Table 6. Band-gap energy of some solids
Material	E_g (eV)
Ga1.4In0.6O3	3.98
In₂Ge₂O₇	4.43